Measured properties

| compound | unit cell, experimental |
|---|---|
| H3C2N2O (Cmcm, 299 K) | a = 7.373 Å, b = 7.546 Å, c = 10.579 Å, 9.20 Å³ per atom |
| SrCuAs (P63/mmc) | c = 8.452 Å |
| MgCO3 (R-3c, powder, calcite-type rhombohedral, hexagonal setting, 300 K) | a = 4.628 Å, c = 15.055 Å |
| Bi1.5Mg0.525Fe0.225Ta1.5O7 (Fd-3m, cubic pyrochlore) | a = 10.523 Å |
| BaRuO3 (R-3m, 9-layer polytype, 90 K) | a = 5.737 Å, c = 21.593 Å |
| H5C5NO3 (P21/c, 293 K) | 10.02 Å³ per atom |
| Mn2Sb2O7 (P3121) | a = 7.191 Å, c = 17.398 Å, 11.80 Å³ per atom |
| CrWO4 (C2/m) | a = 9.268 Å, b = 5.822 Å, c = 4.644 Å |
| LiBaCoF6 (P21/c, powder) | a = 5.506 Å |
| Sr2Co(OH)6 (P21/c, 298 K) | b = 6.135 Å |
| U2Co2Sn (P4/mbm) | c = 3.606 Å |
| Er2Se3O9 (P-1) | 14.99 Å³ per atom |